Laboratory data

compound & method & elastic constant C11 [GPa] \\
\hline
CO (P63/mmc, 62 K) & experiment & 2.013 \\
CeRhIn5 (P4/mmm, tetragonal HoCoGa5 type, 300 K) & experiment & 146.7 \\
SiO2 (P42/mnm) & experiment & 455 \\
AlSb (F-43m) & experiment & 87.7 \\
SrSO4 (Pnma, 100 K) & experiment & 104 \\
CsBr (Pm-3m, 4.2 K) & experiment & 34.37 \\
SrCO3 (Pnma) & experiment & 75 \\
Fe79.6Ga20.4 (Im-3m) & experiment & 182.3 \\
Fe0.2245Ni0.7755 (Fm-3m, 4 K) & experiment & 247.6 \\
NbSi2 (P6222) & experiment & 380.2 \\
Re (P63/mmc, 300 K) & experiment & 612.5 \\
NaClO3 (P213, 77 K) & experiment & 61.5 \\
Bi2Fe4O9 (Pbam, 295 K) & experiment & 106.7 \\
HgSe (F-43m) & experiment & 62.2 \\
CaFe(SiO3)2 (C2/c, 293 K) & experiment & 222 \\
NaNO3 (R-3c) & experiment & 56.81 \\